Some typical values of the band gap are 3.0 eV for TiO₂ (rutile) and 3.52 eV for Sr₂TiO₄.